Some typical values of the band gap are 0 eV for ScAlAu₂, 3.46 eV for ScV0.5P0.5O4, 0 eV for CoSc, 0.38 eV for ScNiSb, 3.12 eV for Ba₂SrSc₂Cu₂S₂O₅, 3.9 eV for ScCuCa0.03O2, 4.74 eV for PrScO₃, 0 eV for PdAuScAl, 2.8 eV for Sc₂S₃ and 5.5 eV for NaSc(SeO₃)₂.